Reported measurements

According to lab measurements, Cu0.01Zn0.99Cr2Se4 (Fd-3m, 295 K) has a unit cell of a = 10.497 Å.

According to lab measurements, TaTlCu2S4 (Ama2) has a unit cell of a = 7.387 Å, b = 18.092 Å, c = 5.523 Å, 23.07 Å³ per atom.

In the laboratory, AgGaSe2 (I-42d) shows a unit cell of a = 5.988 Å, c = 10.88 Å.

In the laboratory, LiMoF6 (R-3, powder) shows a unit cell of a = 5.19 Å, c = 13.585 Å.